| Compound | $E_g$ (eV) |
|---|---|
| CuNb3O8 | 1.3 |
| Cu2ZnGeSe4 | 1.63 |
| Cu0.635Ga0.62Ge0.375S2 | 2.29 |
| LaOCuSe | 2.8 |
| CaCuO2 | 1.5 |
| Cu0.55Ag0.4InTe2 | 0.89 |